| compound | unit cell, lab-measured |
|---|---|
| BaCoF4 (Cmc21) | a = 4.21 Å, b = 14.628 Å, c = 5.852 Å, 15.02 Å³ per atom |
| H14PtC5N2O5 (Pnma, 291 K) | a = 6.59 Å, b = 9.443 Å, c = 14.983 Å, 8.63 Å³ per atom |
| CuAu3 (Pm-3m) | a = 3.98 Å, 15.76 Å³ per atom |
| NaAgN2O4 (F222) | a = 7.899 Å, b = 10.697 Å, c = 10.847 Å, 14.32 Å³ per atom |
| MnPH7CNO5 (P1, 294 K) | 8.48 Å³ per atom |
| LiMg3FeO5 (Fm-3m) | a = 4.196 Å |
| Sr2Co0.5Nb0.5O4 (I4/mmm) | a = 3.891 Å, c = 12.579 Å |
| C7H9ClNO (P-1, 104 K) | 9.72 Å³ per atom |